Take the band gap of K2HC3N3O3 to be 4.94 eV. LaNiBN is metallic, so its band gap is 0 eV. The band gap of Nb3Al2N is 0 eV, as it is metallic. Eg(CaZn2N2) = 1.9 eV. Take the band gap of manganese germanium nitride (MnGeN2) to be about 2.5 eV. It takes about 6.2 eV to lift an electron across the band gap of Al23O27N5. Lanthanum tantalum oxynitride has a wider band gap (2.0 eV) than BaSrTa2(NO2)2 (1.95 eV). SrSi6N8 is characterized by a band gap of around 3.6 eV. Copper(I) azide (CuN3) possesses a band gap of 4.17 eV.